Experimental results

- BiI3 (R-3, trigonal layered R-3 to orthorhombic Cmcm): R-3 to Cmcm on compression: value (lab-measured) 5.5 GPa
- LiH2N (I-4): Pressure (approximate) at which tetragonal I-4 LiNH2 transforms to its high-pressure phase, seen as a discontinuity in the electrical parameters. The authors call the new phase monoclinic, but this measurement does not determine its space group: value (lab-measured) 12 GPa
- Nb3Sn (Pm-3n): Zero-pressure bulk modulus of cubic Nb3Sn0.90 from the fall of cell volume under hydrostatic pressure up to 7 GPa at room temperature (third-order Birch-Murnaghan fit, B0' fixed at 9.2, V0 = 147.6 A^3; uncertainty 12 GPa); the crystal stays cubic throughout: value (lab-measured) 148 GPa
- ThC2 (C2/c, powder, monoclinic C2/c, 300 K): C2/c to C2/m on compression (phases coexist): value (lab-measured) 9.02 GPa
- ScN (Fm-3m, powder): Highest pressure reached on compression, up to which ScN keeps the rock-salt structure with no phase transition (a lower bound on any transition pressure, not a transition): value (lab-measured) 53.9 GPa
- Nb (Im-3m, powder): Volume compression of bcc Nb under pressure up to 6.4 GPa, as the ambient isothermal bulk modulus K0 = -V dP/dV from a pressure-volume-temperature fit with dK/dP fixed at 4.0; positive means the volume shrinks as pressure rises: value (lab-measured) 174 GPa
- BaF2 (Fm-3m, 300 K): Pressure at which BaF2, compressed from the fluorite phase at 300 K, turns into the hexagonal P63/mmc (Ni2In-type) phase; it forms from the intermediate cotunnite (Pnma) phase, which replaces fluorite at 3.0 GPa: value (lab-measured) 15.5 GPa
- Ti (P63/mmc, 300 K): Elastic constant C12 of Ti after the change from hcp to the omega phase (P6/mmm), near 300 K; the omega phase's own value, not a difference (hcp Ti: 92.0 GPa): value (lab-measured) 90.2 GPa
- B2O3 (P3121): Approximate pressure at which trigonal B2O3-I (P3121) transforms, at high temperature, into the denser orthorhombic B2O3-II (Cmc21); B2O3-I is the form stable at normal pressure: value (lab-measured) 4 GPa
- HfS2 (P-3m1, 1T trigonal layered): first-order transition from 1T phase: value (lab-measured) 11 GPa
- LaAlO3 (R-3c): Hydrostatic pressure (compression, not biaxial strain) at which the octahedral tilt of rhombohedral LaAlO3 falls to zero, in a second-order transition to the cubic phase: value (lab-measured) 14.8 GPa
- ZnSe (F-43m, 295 K): Hydrostatic pressure at which zinc-blende ZnSe undergoes its phase transition on compression at room temperature (uncertainty ±0.2 GPa): value (lab-measured) 13.5 GPa
- LuH2 (Fm-3m): Pressure up to which lightly nitrogen-doped cubic LuH2 showed no structural phase transition on compression, by Raman spectroscopy (the highest pressure reached, so a lower bound on its stability range and not a transition pressure): value (lab-measured) 13.7 GPa
- BaMg(CO3)2 (R-3c, 295 K): Linear modulus along the a axis under hydrostatic pressure, -a dP/da (inverse linear compressibility; positive means a shrinks), of the R-3c phase at room temperature, below the transition at 2.32 GPa; uncertainty 53 GPa: value (lab-measured) 444 GPa
- Si (Ia-3): Approximate pressure of the transition between cubic BC8 silicon (Si-III, the lower-pressure phase) and rhombohedral R8 silicon (Si-XII, the higher-pressure phase), observed as R8 turning into BC8 on decompression: value (lab-measured) 2 GPa
- LiTaO3 (R3c, powder): Pressure above which ferroelectric R3c LiTaO3 transforms to the paraelectric orthorhombic Pnma phase on compression; the transition has a large hysteresis: value (lab-measured) 30 GPa
- YNiO3 (P21/c, powder, distorted perovskite, monoclinic to orthorhombic): insulator-to-metal transition at room temperature, from appearance of XANES shoulder C: value (lab-measured) 14 GPa
- Si2Mo (I4/mmm, powder, 295 K): Bulk modulus from the fall of cell volume under pressure up to 41.1 GPa at room temperature (Birch-Murnaghan fit with pressure derivative B' = 4; uncertainty 2.1 GPa): value (lab-measured) 222.1 GPa
- Fe (Im-3m, 300 K): Adiabatic bulk modulus (Voigt average of measured single-crystal constants) of iron after the change from bcc to hcp (epsilon), under 24 GPa of pressure at 300 K; the value for the hcp phase itself, not a difference: value (lab-measured) 284 GPa
- LaMnO3 (Pnma, perovskite, 300 K): insulator-metal transition at room temperature: value (lab-measured) 32 GPa
- Ag2S (P21/c, powder, monoclinic phase III to orthorhombic Pnma phase IV): phase III (P21/n) to phase IV (Pnma), on compression: value (lab-measured) 28 GPa
- SiO2 (P3121, 873 K): Elastic constant C33 of quartz after heating changes it from the trigonal low form (P3121/P3221) to the hexagonal high form (beta, P6222/P6422), at 600 °C. An absolute value, not a difference; about the same as the mean measured 106.7 GPa for low quartz at room temperature: value (lab-measured) 106.9 GPa
- Cd3As2 (I41/acd, tetragonal to monoclinic): tetragonal to monoclinic structural transition, from slope change of resistivity curves: value (lab-measured) 2.5 GPa
- InSe (P-6m2, powder): Zero-pressure bulk modulus of the rocksalt high-pressure phase of InSe (stable above about 10 GPa), from an equation of state with B0' = 4; the value of the rocksalt phase itself, not a difference: value (lab-measured) 51.2 GPa
- FeSe2 (Pnnm): Zero-pressure bulk modulus of marcasite-type FeSe2, from the fall in cell volume under quasi-hydrostatic (not uniaxial) compression up to 46 GPa at room temperature; second-order Birch-Murnaghan fit (K0' = 4): value (lab-measured) 121.6 GPa
- RuO2 (P42/mnm): Pressure above which rutile RuO2 transforms to the orthorhombic CaCl2 type, on compression in argon at room temperature: value (lab-measured) 11.8 GPa
- Cd(GaS2)2 (I-4, powder, 295 K): Pressure of the transition from defect chalcopyrite to a disordered rocksalt phase on compression (uncertainty 2 GPa; begins beyond 17 GPa and is complete at 21 GPa): value (lab-measured) 19 GPa
- Tl (P63/mmc, powder, 295 K): Pressure at which hcp Tl transforms to fcc on compression at room temperature (quasi-hydrostatic pressure, not biaxial strain): value (lab-measured) 3.5 GPa
- NaCl (Fm-3m, B1 (rock salt) to B2 (CsCl type), 300 K): B1 to B2 on compression; lower bound of the printed 27-36 GPa interval: value (lab-measured) 27 GPa
- RuO2 (P42/mnm, powder): Pressure of the second-order transition of RuO2 from rutile to the orthorhombic CaCl2-type structure on compression, from powder X-ray diffraction: value (lab-measured) 11.5 GPa
- Cs4PbCl6 (R-3c): Zero-pressure bulk modulus, -V(dP/dV), from a third-order Birch-Murnaghan fit to the shrinking of the cell volume under hydrostatic pressure in the R-3c phase (ambient pressure to about 3.4 GPa): value (lab-measured) 13.2 GPa
- SrS (Fm-3m): Pressure at which rock-salt (B1) SrS is observed to transform to the CsCl-type (B2) structure on compression: value (lab-measured) 18 GPa